With a band gap of 0.7 eV, In3As2P is a semiconductor. For uranium arsenide (UAs), the band gap is zero.